Table 6. Forbidden gap of some solids
Material	Eg (eV)
Pb₂As₂S₅	1.64
elemental sulfur	2.6
Pb0.975Na0.025Se0.5S0.25Te0.25	0.28
CeTmS₃	1.3